BaNi2P2 has no bandgap: it is a metal. For Ba8Sn4S15, the bandgap is about 2.31 eV. The bandgap in BaBiBS4 amounts to 2.34 eV. BaTaO2N is a semiconductor. Its bandgap is approximately 1.8 eV. BaCuSF is known to have a bandgap of 3.2 eV. The bandgap in Ba0.75Sr1.25ZnWO6 amounts to 3.58 eV. For YBa2Cu3O6, the bandgap is 1.7 eV. Ba3In2O6 exhibits a bandgap of around 2.8 eV. BaAl2O4 is known to have a bandgap of 5.8 eV. With a bandgap of around 1.88 eV, BaZnSnSe4 is a semiconductor.